Li0.1Zn0.9Ge1.1Ga0.9N3 is characterized by a band gap of approximately 3.1 eV. Zn0.92Cd0.08Se (E_g = 2.61 eV) is a semiconductor.